Band gap
- Ca3Al2Ge3O12: 6.0 eV
- PbGa2GeS6: 2.37 eV
- lanthanum aluminum germanide (LaAlGe): 0 eV
- Ti5Ge3: 0 eV